Table 6. Bandgap of some solids
Material	E_g (eV)
Nb₃Sn	0
Ba₅Nb₄O₁₅	3.8
KCa₂Nb₃O₁₀	3.5
NbBe₁₂	0
Nb₄AlC₃	0
SbNbO₄	3.1